RbPbCO₃F exhibits a bandgap of about 4.1 eV.

For CuAlGaO₄, the bandgap is approximately 1.87 eV.